Experimental results

[measured] AlB2 (P6/mmm, powder, 298 K): In-plane lattice constant a at 298 K of the (0001) AlB2/MgB2 superlattice with one Al plane alternating with one Mg plane (n = 1, ordered MgAlB4, P6/mmm): value = 3.0471 A
[measured] LaB6 (Pm-3m, 300 K): Cubic lattice constant under 29.5 GPa of pressure, down from 4.1581 A at ambient pressure: value = 3.9798 A
[measured] HfN (Fm-3m, film): Mean out-of-plane lattice constant, along [001], of a (001) HfN/ScN superlattice of 6 nm HfN and 6 nm ScN (about 26 planes of each); a pure HfN film in the same work also has 4.53 A, so layering leaves it unchanged: value = 4.53 A
[measured] LiNiO2 (R-3m, powder, 100 K): Length of the two long Ni-O bonds per octahedron in the average C2/m structure of LiNiO2 at 100 K, where the six equal bonds of R-3m (1.9694 A in an R-3m fit to the same data) split into four short and two long: value = 1.988 A